Copper zinc silicon sulfide (Cu2ZnSiS4) possesses a band gap of 3.04 eV. The band gap of Zr5Si3 is 0 eV, as it is metallic. For Ca3SiO, $E_g$ = 0.87 eV. Bismuth silicon oxide (Bi12SiO20) has a 3.25 eV band gap. LaPt2Si2 is a metal ($E_g$ = 0 eV). Ir4Sc5Si10 is metallic, so its band gap is 0 eV.